Na2ZnSe2 has a band gap of 2.9 eV.

The band gap in NaCu2O2 amounts to 2.25 eV.

NaZrCuSe3 is a semiconductor whose band gap is about 1.0 eV.

For NaSnAsS4, $E_g$ = 2.17 eV.